For Dy₂O₂Bi, the band gap is zero.

What is the band gap of DyVO₄? It is 3.72 eV.

Dy is a metal (E_g = 0 eV).

E_g(Dy₄GaSbS₉) = 2.58 eV.

The accepted value for the band gap of CuSm₃GeS₇ is around 2.29 eV.

The band gap of UCu₂Sn is 0 eV, as it is metallic.

ZnCu1.6Ag0.4SnSe4 (E_g = 0.95 eV) is a semiconductor.

With a band gap of approximately 1.0 eV, Cu₃AsS₃ is a semiconductor.

With a band gap of 0.94 eV, Cu₂CdSnSe₄ is a semiconductor.

La5Cu6.33O4S7 possesses a band gap of 2.0 eV.